| formula | value [g/cm3], measured |
|---|---|
| TaNO (P21/c, powder): X-ray density of gamma-TaON (C2/m, VO2(B) type) at room temperature, from its measured cell; lower than the 11.02 g/cm3 of P21/c beta-TaON | 8.756 |
| Ti (Im-3m): Density of single-phase bcc (beta) titanium from x-ray diffraction at a shock pressure of 65 GPa (a hot, shock-compressed state, not cold hydrostatic compression); density rises with pressure | 6.193 |
| LiAlO2 (P41212): Experimental crystal density of LiAlO2 after the change from P41212 (gamma) to I41/amd (delta), recovered to ambient pressure; it rises to this value from 2.615 g/cm3 in the gamma phase | 3.51 |